Take the band gap of Ca₂NiOsO₆ to be 0.33 eV. B₂OsSc is a metallic conductor, and has no band gap.